Hg3S2Cl2 (Pm-3n) by measurement -> unit cell a = 17.925 Å
Gd3Ni2 (C2/m, 293 K) by measurement -> unit cell 23.18 Å³ per atom
Co2SiO4 (Pnma) by measurement -> unit cell c = 4.782 Å
Ag1.04Pt2.96 (Fm-3m) by measurement -> unit cell a = 3.965 Å
ErVO4 (I41/amd, powder) by measurement -> unit cell a = 7.1 Å, c = 6.28 Å
CsFeI4 (P21/c) by measurement -> unit cell a = 7.237 Å, b = 18.269 Å, c = 8.266 Å
Tm4RhIn (F-43m) by measurement -> unit cell a = 13.378 Å
LaFe4Cu3O12 (Im-3, 100 K) by measurement -> unit cell a = 7.42 Å, 10.21 Å³ per atom